Bi1.1Sb0.9Te2S's forbidden gap is 0.36 eV. Na3VS4 is a semiconductor with a forbidden gap of around 2.1 eV. $E_g$(NaInSnS4) = 2.4 eV. Take the forbidden gap of SnS1.2Se0.8 to be 1.71 eV. Consider GaNb4S8, which has a forbidden gap of around 0.13 eV. Another example is K3Ta2AsS11, with a forbidden gap of 2.21 eV.